UGa2 (P6/mmm, at 4.2 K, by magnetisation measurements, on a single crystal) | experimental | magnetic order ferromagnetic
Yb4As3 (R3c, down to 0.045 K) | experimental | magnetic order none
Ni(SbO3)2 (P42/mnm, k = (1/2, 0, 1/2)) | experimental | magnetic order antiferromagnetic
Ba2NiUO6 (Fm-3m, of the Ni moments, by magnetic susceptibility and specific heat, on a polycrystal, at low temperature, for Ni) | experimental | magnetic order ferromagnetic
NbCl4 (C2/m, diamagnetic through Nb–Nb bonds) | experimental | magnetic order none
NdTe (Fm-3m, in an fcc type-II pattern, at 4.2 K, by neutron diffraction) | experimental | magnetic order antiferromagnetic
V5S8 (C2/m, monoclinic, self-intercalated VS2) | experimental | magnetic order antiferromagnetic
Ni3B2O6 (Pnnm, at 6 K, by neutron diffraction, on a powder) | experimental | magnetic order antiferromagnetic
EuPdGa3 (Cmcm, by magnetic susceptibility, at low temperature) | experimental | magnetic order antiferromagnetic
UPS (P4/nmm, by magnetic susceptibility, on a single crystal, at low temperature) | experimental | magnetic order ferromagnetic
GdNbO4 (C2/c, at low temperature) | experimental | magnetic order antiferromagnetic
TbAl2 (Fd-3m) | experimental | magnetic order ferromagnetic
PbFeO3 (Cmcm, powder, charge-ordered orthorhombic perovskite superstructure, 300 K) | experimental | magnetic order antiferromagnetic
GdGa2 (P6/mmm, incommensurate, with k = (0.39, 0.39, 0), at 2 K, by neutron diffraction, on a powder) | experimental | magnetic order antiferromagnetic
Ce2NiGa12 (P4/nbm, of the Ce moments, on a single crystal, at low temperature, for Ce) | experimental | magnetic order antiferromagnetic
GdNi2B2C (I4/mmm, of the Gd moments, in a bunched, spiral-like pattern, by ¹⁵⁵Gd Mössbauer spectroscopy, at low temperature, for Gd) | experimental | magnetic order antiferromagnetic
EuPtSi3 (I4mm, tetragonal BaNiSn3-type, 2 K) | experimental | magnetic order antiferromagnetic
Ga12PdPr2 (P4/nbm, from magnetic measurements, on a single crystal, at low temperature) | experimental | magnetic order antiferromagnetic
CePt3Si (P4mm, tetragonal, non-centrosymmetric) | experimental | magnetic order antiferromagnetic
K(NiSe)2 (I4/mmm, down to 1.8 K, from the magnetic susceptibility, on a powder) | experimental | magnetic order none
CeSnRh (P-62m, down to 0.05 K, by muon spin rotation) | experimental | magnetic order none
SrFeO3 (Pm-3m, cubic perovskite, 1.5 K) | experimental | magnetic order antiferromagnetic
SrFe2As2 (I4/mmm, in a columnar pattern, with a slight orthorhombic distortion, at 1.5 K, by neutron diffraction, on a powder) | experimental | magnetic order antiferromagnetic
Ca3CrN3 (Cmcm, down to 0.1 K, by magnetic susceptibility) | experimental | magnetic order none
CeMnSbO (P4/nmm, of the Mn moments, in a C-type pattern of Mn, with Ce also ordered, at 1.5 K, by neutron diffraction, on a powder, for Mn) | experimental | magnetic order antiferromagnetic
Mn2N (Pbcn) | experimental | magnetic order antiferromagnetic
K2MnSe2 (Ibam, in an incommensurate cycloid, at 10 K, by neutron diffraction, on a powder) | experimental | magnetic order antiferromagnetic
UGeSe (I4/mmm, down to 4.2 K, by magnetic measurements) | experimental | magnetic order antiferromagnetic
F7K3Mn2 (I4/mmm, at low temperature) | experimental | magnetic order antiferromagnetic
Fe3N (P6322) | experimental | magnetic order ferromagnetic
Sr2MnSi2O7 (P-421m, powder, melilite-type) | experimental | magnetic order antiferromagnetic
RbMnAs (P4/nmm, with a magnetic cell doubled along c, by neutron diffraction) | experimental | magnetic order antiferromagnetic